Band gap
- Cs₂MgGe₃Se₈: 2.04 eV
- CsZn0.25W1.75O6: 3.5 eV
- Cs2SnCl5.11Br0.89: 4.42 eV
- Cs₂Ga₂S₅: 2.91 eV
- Cs₂In₂Cl₆: 3.0 eV
- Cs₃Bi: 0.5 eV
- Cs3Sb1.48Bi0.52Cl9: 2.83 eV
- Cs₂HgSe₂(H₂O)₂: 2.4 eV
- Cs₂MnP₂Se₆: 2.19 eV
- CsNiI₃: 1.47 eV